Going from In3As2P to NaInS0.5Se1.5, the bandgap rises from 0.7 eV to 2.48 eV. The bandgap of LaRhIn5 is 0 eV, as it is metallic. The valence and conduction bands of CuInS0.4Se1.6 are separated by 0.99 eV. The bandgap in LiIn(IO3)4 amounts to 4.27 eV. In1.6Ga0.4HgSe4 exhibits a bandgap of about 1.69 eV. The bandgap of indium nitride (InN) is approximately 0.7 eV. InAs0.66P0.34's bandgap is 0.7 eV. For AgIn2, the bandgap is zero. Indium(III) phosphide is a semiconductor with a bandgap of about 1.35 eV.